[experimental] C5H11O2N (P21/c, 100 K): unit cell = 8.79 Å³ per atom